Band gap
- CoGa2O4: 3.55 eV
- CsB3O5: 7.42 eV
- GaFeO3: 2.7 eV
- GaTaO4: 4.61 eV
- Ni(HO)2: 3.5 eV
- SrNbO2N: 1.8 eV